The band gap in Bi2Ga4O9 amounts to approximately 2.75 eV.

For Bi2Te1.6S1.4, the band gap is 0.2 eV.

Ge(BiTe2)2 is a narrow-gap material with a band gap of around 0.2 eV.

Bi6Fe2Ti3O18 exhibits a band gap of 2.5 eV.

What is the band gap of Bi3Rh? It has none, as it is a metal.

BiSI (E_g = 1.63 eV) is a semiconductor.